La₂Co₂Se₂O₃
Band-gap energy: 1.4 eV

La₂NiO₄
Band-gap energy: 4.0 eV